With a forbidden gap of approximately 3.3 eV, Zn3(PS4)2 is a wide-gap material.

Ni0.5Zn0.5Fe2O4 possesses a forbidden gap of 2.02 eV.

Sr2Ni0.6Zn0.4TeO6's forbidden gap is approximately 3.8 eV.

For Cd0.37Zn0.63Se, E_g = 2.23 eV.

What is the forbidden gap of Zn2In2S5? It is 2.62 eV.

For Zn3GaInS6, E_g = 3.26 eV.

Cu1.95Zn1.00Ge0.37Si0.64Se4 has a 1.78 eV forbidden gap.

What is the forbidden gap of Ag5Zn8? It has none, as it is a metal.

Zn5In2S8 is a semiconductor. Its forbidden gap is about 2.84 eV.

Bi2ZnOB2O6 is a wide-gap material whose forbidden gap is 3.03 eV.